Band gap
- CrB: 0 eV
- CrBr3: 1.48 eV
- Cs2ZnGe3S8: 3.32 eV
- CsCdCeSe3: 2.4 eV
- Cs3Sb2Br9: 2.36 eV
- Cs2SnGeBr6: 1.9 eV
- CsSnBrCl2: 2.42 eV
- Cs4PbBr6: 3.9 eV
- Cs1.96K0.04AgBiBr6: 1.75 eV
- CsPbBrCl2: 2.88 eV